What is the forbidden gap of V2GeC? It has none, as it is a metal. Consider BaTa2V2O11, which has a forbidden gap of 2.36 eV. V2AlC is a metal (E_g = 0 eV). Going from LaVO3 to ScV0.4P0.6O4, the forbidden gap rises from 1.1 eV to 3.61 eV. For VN0.80, the forbidden gap is zero.